Consider K₂Cd₃Te₄, which has a band gap of 2.26 eV. The accepted value for the band gap of KSc(SeO₃)₂ is 5.4 eV. For potassium calcium niobate, the band gap is around 3.5 eV. The band gap in K₂Ag₂Sn₂S₆ amounts to 2.43 eV. It takes 0.84 eV to lift an electron across the band gap of KBiSe₂ (alloy). The conduction band of K₂ZnSe₂ lies 3.4 eV above its valence band.